Band-gap energy
- Zn₄In₂S₇: 2.79 eV
- Ga0.5In0.5As: 0.72 eV
- LuIn₃: 0 eV
- indium monobromide (InBr): 2.13 eV
- InSb₂S₄Cl: 1.8 eV
- CeIrIn₅: 0 eV
- silver indium oxide (AgInO₂): 1.92 eV
- InSbSe₃: 1.1 eV
- Bi₂InNbO₇: 2.7 eV
- LiBa₂InS₄: 3.05 eV